Gap
- V4O7: 0.15 eV
- Mg2YVO6: 2.9 eV
- V11Ge8: 0 eV
- VC0.5: 0 eV
- NaVO3: 3.1 eV
- V: 0 eV